Te3Cl2 possesses a band gap of approximately 1.52 eV.

Cd5Te4Se is a semiconductor. Its band gap is 1.43 eV.

PbBi0.4Sb1.6Te4 is a narrow-gap material. Its band gap is approximately 0.16 eV.

EuTe exhibits a band gap of around 2.0 eV.

For Ga2Se1.2Te1.8, $E_g$ = 1.3 eV.

The band gap of Cd0.9482Zn0.0518Te is approximately 1.54 eV.

Cs2TeBr4I2 is a semiconductor whose band gap is about 1.73 eV.

Consider AgBiTe2, which has a band gap of 0.3 eV.

CdTe possesses a band gap of 1.48 eV.

Li2GeTeO6 is known to have a band gap of approximately 4.65 eV.